Experimental results

By experiment, one obtains for CaMg2Bi2 (P-3m1) a unit cell of a = 4.73 Å, c = 7.68 Å, 29.76 Å³ per atom.
Measurements on Zn3Fe8NiO16 (Fd-3m) yield a unit cell of a = 8.385 Å.